Experimental results

## Li4Sr3Si2N6 (C2/m, 200 K)
Lab-measured results
unit cell: b = 9.69 Å